Reported measurements

- Na2ZnSe2 (Ibam, powder, diffuse reflectance): band gap (lab-measured) 2.9 eV
- ZnTe (F-43m, film, zinc blende, optical transmission and reflection): band gap (lab-measured) 2.23 eV
- Ga0.26In0.74As0.76Sb0.24 (F-43m, 300 K): band gap (lab-measured) 0.37 eV
- BaCu2SnS4 (P3121, powder, diffuse reflectance, 295 K): band gap (lab-measured) 1.96 eV
- CuIn5S8 (Fd-3m, optical gap): band gap (lab-measured) 1.5 eV
- LaS0.108Se0.892F (P4/nmm, diffuse reflectance): band gap (lab-measured) 2.23 eV
- MoO3 (Pnma, powder, diffuse reflectance): band gap (lab-measured) 2.8 eV
- IrS2 (Pnma, powder, optical absorption, 300 K): band gap (lab-measured) 0.9 eV
- Cs2AgBiBr6 (Fm-3m, double perovskite, diffuse reflectance): band gap (lab-measured) 1.95 eV
- P (Cmce, orthorhombic black phosphorus (A17)): band gap (lab-measured) 0.35 eV
- Ti0.875V0.125O2 (I41/amd, diffuse reflectance, 295 K): band gap (lab-measured) 2.59 eV
- Ba3Sc0.5In1.5O5Cu2S2 (I4/mmm, diffuse reflectance): band gap (lab-measured) 2.09 eV
- Cu2S (P21/c, nanostructure, monoclinic low chalcocite, UV-visible reflectance): band gap (lab-measured) 1.14 eV
- Cs4CuSb2Cl12 (C2/m, monoclinic layered vacancy-ordered perovskite, UV-Vis spectroscopy): band gap (lab-measured) 1.0 eV
- Sb2S0.9Se2.1 (Pnma, orthorhombic stibnite-type alloy, UV-vis-NIR transmission): band gap (lab-measured) 1.21 eV
- CdSF0.06 (P63mc, film): band gap (lab-measured) 2.42 eV
- GaSb (F-43m, nanostructure, monochromated valence EELS onset): band gap (lab-measured) 0.75 eV
- CoTiO3 (R-3, powder, diffuse reflectance): band gap (lab-measured) 2.32 eV
- Mo0.995Re0.005Se2 (P63/mmc, optical absorption): band gap (lab-measured) 1.1 eV
- CsPbBr0.6Cl2.4 (Pnma, diffuse reflectance): band gap (lab-measured) 2.79 eV
- Mo0.25W0.75S2 (P-6m2, 1 layer, scanning tunnelling spectroscopy, 300 K): band gap (lab-measured) 2.27 eV
- CoTa2O6 (P42/mnm, powder, trirutile, UV-Vis diffuse reflectance): band gap (lab-measured) 3.22 eV
- CsErZnSe3 (Cmcm, (001) face, single-crystal optical absorption): band gap (lab-measured) 2.56 eV
- Cu2ZnGeS1.64Se2.36 (I-4, external quantum efficiency edge): band gap (lab-measured) 1.63 eV
- BaGa2GeSe6 (R3): band gap (lab-measured) 2.38 eV
- Ni0.962Nb0.038O (R-3m, film, optical transmittance): band gap (lab-measured) 3.7 eV
- CuGaS2 (I-42d, chalcopyrite): band gap (lab-measured) 2.4 eV
- MnTe (P63/mmc): band gap (lab-measured) 1.27 eV
- GaTaO4 (P2/c, powder, diffuse reflectance): band gap (lab-measured) 4.61 eV
- SrTiO3 (Pm-3m, perovskite, ellipsometry): band gap (lab-measured) 3.25 eV
- GaSe (P-6m2, layered bulk, photoluminescence): band gap (lab-measured) 2.1 eV
- In1.98Sn0.02O3 (Ia-3, doped, photoluminescence, 300 K): band gap (lab-measured) 2.81 eV